Experiment gives PbO (P4/nmm, 295 K) a unit cell of a = 3.974 Å, c = 5.022 Å, 19.83 Å³ per atom.
Experiments find that SnGa6Te10 (P3221, powder, filled beta-Mn type, SnAl6Te10 type, 295 K) has a unit cell of a = 14.439 Å, c = 17.708 Å.
Experiments find that LaSrVMoO6 (Pnma, powder, orthorhombic perovskite, 300 K) has a unit cell of a = 5.575 Å.
Experiments find that Co2NbGa (Fm-3m) has a unit cell of a = 5.95 Å.
Experiment gives BaH2O2 (Pnma, 200 K) a unit cell of a = 10.979 Å, b = 16.432 Å, c = 7.078 Å, 12.77 Å³ per atom.
Experiments find that CsCdCl3 (P63/mmc, 6-layer polytype) has a unit cell of a = 7.418 Å, c = 18.39 Å.
Experiments find that La3Zn4Pt4 (Immm) has a unit cell of c = 14.399 Å.
Experiment gives Mn2Ga (I4/mmm, powder, 300 K) a unit cell of a = 3.905 Å, c = 7.193 Å.
Experiment gives C6H5N (I-42m, 120 K) a unit cell of a = 7.2 Å, c = 17.451 Å, 9.42 Å³ per atom.
Experiments find that CeAg2Ge2 (I4/mmm, powder, 1.5 K) has a unit cell of a = 4.279 Å.
Experiment gives C12H16CoN6O2S2 (P-1, 293 K) a unit cell of 11.09 Å³ per atom.
Experiments find that YMoB4 (Pbam) has a unit cell of a = 6.038 Å, b = 11.672 Å, c = 3.617 Å.
Experiment gives C7H10O5 (P1, 100 K) a unit cell of 8.71 Å³ per atom.
Experiments find that Eu2CN2Cl2 (C2/m) has a unit cell of 20.79 Å³ per atom.
Experiment gives MgO (Fm-3m, rocksalt) a unit cell of a = 4.212 Å.
Experiment gives Na3InP2 (P21/c) a unit cell of a = 9.401 Å, b = 7.371 Å, c = 15.358 Å.
Experiment gives WO3 (P21/c, nanostructure) a unit cell of a = 7.32 Å, b = 7.5 Å.
Experiment gives CoFeCrO4 (Fd-3m, powder) a unit cell of a = 8.358 Å.
Experiments find that Mg0.9975Ti0.9975Cr0.005O3 (R-3) has a unit cell of a = 5.055 Å, c = 13.897 Å.
Experiment gives C8H20ClCrNO3 (C2, 296 K) a unit cell of 9.23 Å³ per atom.
Experiments find that Sc2Co (I4/mcm) has a unit cell of a = 6.377 Å, c = 5.618 Å.
Experiments find that NdB3O6 (C2/c) has a unit cell of 10.36 Å³ per atom.
Experiments find that AgHgSeBr (Pbam) has a unit cell of a = 13.34 Å, b = 6.972 Å, c = 4.744 Å.
Experiment gives Li1.2Nb0.2Fe0.6O2 (Fm-3m, powder, cation-disordered rocksalt) a unit cell of a = 4.176 Å.